For ZnS, the bandgap is 3.67 eV.

CuHgSCl is a semiconductor. Its bandgap is around 1.52 eV.

For RbEuAsS3, the bandgap is about 2.0 eV.

What is the bandgap of TlInS2? It is 2.2 eV.